AuPb₂
Bandgap: 0 eV

Au₅Sn
Bandgap: 0 eV

CuAuSe₄
Bandgap: 0.52 eV

CaAuIn₂
Bandgap: 0 eV

Nb₃Au
Bandgap: 0 eV

AlAu₄
Bandgap: 0 eV

Ta₃Au
Bandgap: 0 eV

Ti₃Au
Bandgap: 0 eV

Au
Bandgap: 0 eV

AuZn₃
Bandgap: 0 eV